Laboratory data

- ErNiSn (Pnma, polycrystal): unit cell (lab-measured) c = 7.629 Å
- B (R-3m, alpha, rhombohedral, hexagonal setting, 300 K): unit cell (lab-measured) a = 4.917 Å, c = 12.593 Å
- CaEu2Cu2O6 (C2/c): unit cell (lab-measured) 12.38 Å³ per atom
- PrCuAs2 (P4/nmm, powder, ZrCuSi2 type, 10 K): unit cell (lab-measured) a = 3.981 Å, c = 10.065 Å
- Zn0.946Ga0.036S (F-43m): unit cell (lab-measured) a = 5.404 Å
- H5C2SN (P21/c, 100 K): unit cell (lab-measured) 10.51 Å³ per atom
- SrAg4Sb2 (R-3m, trigonal CaCu4P2-type, hexagonal setting): unit cell (lab-measured) a = 4.74 Å, c = 25.029 Å
- GdFe2BiO6 (Pnma): unit cell (lab-measured) b = 7.747 Å